The band gap of PrOs4As12 is 0 eV, as it is metallic. Take the band gap of Na0.2K0.8AsSe2 to be 2.07 eV. MgSiAs2 possesses a band gap of about 1.83 eV. Consider InAs0.81P0.19, which has a band gap of about 0.56 eV.